- C9H9NO3 (P-1, 90 K): unit cell (lab-measured) 9.67 Å³ per atom
- RbCl (Fm-3m): unit cell (lab-measured) a = 6.579 Å, 35.60 Å³ per atom